NbRe is a metal ($E_g$ = 0 eV). For RbH, the band gap is 4.91 eV. The band gap is 1.88 eV in Rb₂CuCl₂Br₂, against 1.7 eV in RbHfCuS₃. RbVO₃ and RbGeCl₃ have band gaps of 3.1 and 3.9 eV, respectively.